The gap is 3.9 eV for SrGeOS2, 1.16 eV for GeSe, 0 eV for URh2Ge2, 0.78 eV for Cu2GeSe3, 2.29 eV for Pb2GeS4, 0 eV for Ag4Ge, 2.0 eV for Sr2GeSe4, 0 eV for Fe2Ge2Yb, 2.47 eV for Na2In2GeSe6 and 2.36 eV for Cu0.65Ga0.615Ge0.375S2.